Ca2SnS4
Energy gap: 2.32 eV

Pb0.94Sn0.06Se0.94Te0.06
Energy gap: 0.16 eV

Cu2MgSn3S8
Energy gap: 1.65 eV

La2SnSe5
Energy gap: 1.65 eV